Take the band gap of FeP₄ to be about 0.32 eV.

Fe₂B₂O₅ has a band gap of around 3.6 eV.